The conduction band of AgCNO lies 4.0 eV above its valence band.

The accepted value for the gap of AgMnO₂ is 1.43 eV.

The conduction band of Ag₂GeTe₃ lies about 0.25 eV above its valence band.

For AgIO₃, the gap is about 3.4 eV.

It takes approximately 1.8 eV to lift an electron across the gap of K₃AgSn₃Se₈.

Ag₂SeO₃ is a wide-gap material whose gap is approximately 3.72 eV.